What is the band gap of PrFeO3? It is 1.99 eV.

Pm has a band gap of 0 eV. It is a metal.